Band-gap energy
- rubidium (Rb): 0 eV
- rubidium antimonide (Rb3Sb): 1.0 eV
- rubidium hexabromotellurate(IV): 2.19 eV
- rubidium calcium fluoride (RbCaF3): 10.9 eV
- Rb3Na(MoO4)2: 4.84 eV
- Bi2Rb: 0 eV
- Rb2Au2I6: 1.11 eV
- RbOs2O6: 0 eV
- RbTaN2: 2.5 eV
- rubidium germanium tribromide: 2.74 eV